Bandgap
- Cs2SnCl2.97Br3.03: 3.59 eV
- Li₂HgSnSe₄: 1.93 eV
- Na₂ZnSn₂S₆: 2.71 eV
- Cu₆Sn₅: 0 eV